{"formula": "GaSb (F-43m, film): frequency of the local vibrational mode of carbon on the Sb site", "source": "experimental", "value [cm-1]": 540}
{"formula": "Ga2O3 (R-3c, film): Frequency of the lower A2u infrared TO phonon of corundum Ga2O3 with 26% of Ga replaced by Al; up from 271.5 cm-1 with no Al", "source": "experimental", "value [cm-1]": 289.7}
{"formula": "KNO3 (R3m, film, 260 nm): Lowest TO frequency of the low-energy polar Raman modes in a 260 nm ferroelectric KNO3 film: the bulk crystal's broad peak at 120 cm-1 shifts down and splits into TO-LO pairs at 92/97 and 107/113 cm-1", "source": "experimental", "value [cm-1]": 92}
{"formula": "GaAs (P63mc, nanostructure): A1(TO) phonon frequency of a wurtzite GaAs nanowire at the greatest uniaxial (not biaxial) tension along c, about 2% strain as inferred from a k·p fit, down from 265.5 cm-1 unstrained, at room temperature", "source": "experimental", "value [cm-1]": 256.6}